With a band gap of around 1.8 eV, Bi₂O₂NCN is a semiconductor.

How wide is the band gap in Ca₅As₂(NH)₂? It's 2.01 eV.